| Crystal | Band gap (eV) |
|---|---|
| MoH₂Te₂O₈ | 3.39 |
| La₂MoO₆ | 3.65 |
| LaFe0.5Mo0.5O3 | 2.03 |
| AgMo₆S₈ | 0 |